CsCu5S3 ($E_g$ = 1.41 eV) is a semiconductor. What is the band gap of Li2CdGeS4? It is 3.15 eV. The conduction band of CuIn5S8 lies approximately 1.3 eV above its valence band. How wide is the band gap in Lu2SO2? It's 4.48 eV.